Experimental results

compound, source, value [eV]
"Fe(IO3)3 (P63, powder): Approximate size of the abrupt drop in the indirect band gap (2.1 eV at ambient pressure) at about 24 GPa of quasi-hydrostatic pressure, not uniaxial stress. It occurs at a first-order isostructural transition, after a gradual nonlinear narrowing; a positive value means the gap falls", measured, 0.2
"LaVO3 (Pnma): Energy of the lower Mott-Hubbard gap transition (optical conductivity peak, not the gap's onset) in the C-type antiferromagnetic state, for light polarised along the ferromagnetic V chains (Pnma b); this peak gains weight rapidly on cooling through the spin and orbital ordering at 141-143 K", measured, 1.77
"MoSe2 (P63/mmc, 295 K): Bowing parameter b of the lowest direct transition (A exciton at K, above the indirect gap) of bulk 2H-Mo1-xWxSe2 against W fraction x at room temperature (positive b means the energy lies b*x*(1-x) below the straight line from MoSe2 to WSe2; uncertainty 0.03 eV)", measured, 0.13
"TiO2 (P42/mnm, nanostructure): Photoluminescence peak energy of nanocrystalline rutile TiO2 alloyed with 8 wt% Ni, shifted down from 3.03 eV in the undoped powder; the authors attribute the red shift to a Ni trapping level inside the band gap", measured, 2.71
"InSe (R3m): Deep acceptor level that Zn doping brings to InSe, as its approximate height above the valence-band maximum (positive = inside the gap); nearly the same for 0.05, 0.1 and 0.5 at.% Zn in the melt, and ascribed to interlayer Zn defects or complexes, not to substitutional Zn", measured, 0.6
"PbCl2 (Pnma): Effective formation energy per vacancy in PbCl2, 0.51 +/- 0.05 eV (positive = costs energy): the Arrhenius energy E of the intrinsic Cl-vacancy mole fraction, x = 270 exp(-E/kT), under Schottky disorder, so one third of the energy of a set of one Pb and two Cl vacancies. The two Cl sites are not distinguished", measured, 0.51
"InP (F-43m, film): Highest energy reached by the band-to-band photoluminescence peak of Se-doped InP as the electron concentration is raised from 1e18 to 1e20 cm-3 (peak energy itself, not a shift; measured at 300 and 77 K). The peak moves up with doping, sharply beyond 4e19 cm-3, as conduction-band filling outweighs gap shrinkage", measured, 1.7
"GaP (F-43m): Ionisation energy of the shallow Mg acceptor on the Ga site in GaP (level above the valence-band maximum), dilute doping", measured, 0.0599
"ZnSe (F-43m, 295 K): Energy of the localized level of O on a Se site above the conduction-band edge of ZnSe, from a band-anticrossing fit to gaps measured at 295 K for x up to 0.0135 (positive means inside the conduction band)", measured, 0.22
LaAlO3 (R-3c): Lower end of the sub-gap optical absorption band (3.5 to 4.1 eV) attributed to oxygen deficiency in LaAlO3; the band is suppressed when the crystal is oxidised, measured, 3.5
"GaP (F-43m): Approximate depth below the conduction-band minimum of the acceptor (0/-) level of muonium, the light analogue of interstitial H, at the tetrahedral site in GaP (thermal electron emission from Mu-, above 600 K)", measured, 1.7
EuO (Fm-3m): Thermal activation energy of conduction (±0.1 eV) in insulating O-rich EuO crystals holding Eu vacancies compensated by Eu3+; the source does not assign it to a particular level, measured, 0.6
"CsI (Pm-3m): Photon energy of the emission peak of the F centre (an iodine vacancy holding one electron) in CsI, from its relaxed excited state to its ground state inside the band gap", measured, 0.74
"InCuSe2 (I-42d): Activation energy for lattice diffusion of dilute Na (0.3-1.7e18 cm-3) in near-stoichiometric CuInSe2 (Cu/In = 0.98), from two temperatures only (420 and 480 degC); attributed to interstitial Na moving between Cu sites, not to Na on In sites", measured, 0.74
"YVO4 (I41/amd, powder, 300 K): Band gap of LuxY1-xVO4 (Lu on the Y site, x = 0 to 1) from the onset of the luminescence excitation spectrum: 3.5-3.6 eV across the series (the value is the lower end of this range), with no noticeable shift as Lu replaces Y", measured, 3.5
"PbTe (Fm-3m, rock salt, 300 K): direct gap bowing of (PbTe)1-x(PbSe)x, x = 0 to 1; sign as printed", measured, -0.052
"Al (Fm-3m): Migration energy of the <100> dumbbell self-interstitial in pure fcc Al (barrier for one jump, positive), experimental value quoted from a data compilation; uncertainty 0.025 eV", measured, 0.115
"Li (Im-3m): Activation energy of self-diffusion in bcc lithium, taken as the sum of the formation and migration energies of one Li vacancy (positive = energy cost); experimental value compiled in Landolt-Börnstein (Ehrhart et al. 1991)", measured, 0.518
"AlGaAs2 (F-43m): Activation energy for thermal emission of an electron from the ground state of the Te DX centre in Te-doped AlxGa1-xAs (a barrier, positive; tabulated for the alloy with no Al fraction stated)", measured, 0.28
"GaCuS2 (I-42d, film): Photon energy of the Fe-induced sub-gap (intermediate-band) optical absorption in CuGa1-xFexS2 films at x = 0.1; the undoped film's direct gap is 2.43 eV", measured, 1.49
"Si (Fd-3m): Double donor level (+/2+) of the isolated Si vacancy, as a height above the valence-band maximum. It lies above the single donor level (negative-U order)", measured, 0.13
"Sb2S3 (Pnma): Band gap of Sb2S3 with 3% bismuth incorporated (basis of the percentage not stated), narrowed from 1.72 eV without Bi", measured, 1.59
"Al2O3 (R-3c, film): Band gap of Al2O3 in the monoclinic theta phase (C2/m) instead of corundum (R-3c), for an ultrathin film on NiAl(001); the approximate gap itself, not a shift", measured, 7.4
"Si (Fd-3m): Valence-band shear deformation potential d (Pikus-Bir convention, tensile strain positive, +/-0.15 eV), which sets the splitting of the valence-band top, and so of the indirect gap, under uniaxial stress along [111]", measured, -4.85